Sc2S3 is a semiconductor. Its band gap is around 2.8 eV.

$E_g$(EuScCuS3) = 1.63 eV.

What is the band gap of B12Sc? It has none, as it is a metal.

For ScPdGe, the band gap is zero.

ScVO4's band gap is 3.49 eV.

Sr3Sc2Cu2S2O5 has a wider band gap (3.14 eV) than Mg(ScS2)2 (3.0 eV).

CdSc2S4 is a semiconductor. Its band gap is 2.3 eV.

Another example is Y3Sc2Al3O12, with a band gap of approximately 6.0 eV.

What is the band gap of ScTlS2? It is around 1.51 eV.